formula & method & unit cell \\
\hline
Ti0.49W0.51B2 (P6/mmm) & experiment & a = 3.034 Å, c = 3.182 Å \\